For Mg, the band gap is zero. The band gap is 6.89 eV in Ba1.9Eu0.1MgSi2O7, against 0.4 eV in LiMgBi. Mg10Ir19B16 has no band gap: it is a metal. CeMg3 is metallic, so its band gap is 0 eV. Another example is MgAl2S4, with a band gap of about 4.14 eV. MgSe is a wide-gap material with a band gap of approximately 4.05 eV. Cd0.56Mg0.44Se has a 2.7 eV band gap. The band gap in Mg(SbO3)2 amounts to around 4.05 eV. Take the band gap of MgDy2S4 to be approximately 2.38 eV.